Experiment gives Nb2O5 (Pbam, powder, diffuse reflectance) a band gap of 3.4 eV.
Experiments find that Th3As4 (I-43d, experimental value quoted from the Gmelin handbook) has a band gap of 0.4 eV.
Experiments find that LuMnO3 (P63cm, onset of optical conductivity) has a band gap of 1.1 eV.
Experiment gives Sr3V2O8 (R-3m, powder, UV-vis diffuse reflectance) a band gap of 3.8 eV.
Experiments find that Na2SnO3 (C2/c, powder, diffuse reflectance at room temperature) has a band gap of 4.2 eV.
Experiment gives ZnSiP2 (I-42d, chalcopyrite, earlier experiments on single crystals) a band gap of 2.1 eV.
Experiments find that Cs2SnI4Br2 (Fm-3m, from diffuse reflectance spectra) has a band gap of 1.4 eV.
Experiments find that Cd(OH)2 (P-3m1, nanostructure, 40 nm, optical absorption) has a band gap of 4.5 eV.
Experiments find that CsSnI2Br (Pm-3m, optical absorption onset) has a band gap of 1.4 eV.
Experiments find that SrLi2SiS4 (I-42m, powder, diffuse reflectance, 295 K) has a band gap of 3.9 eV.
Experiment gives BaTi2O5 (C2, film, optical transmittance) a band gap of 3.6 eV.
Experiments find that GaSe (P-6m2, indirect gap, 10 K) has a band gap of 2.1 eV.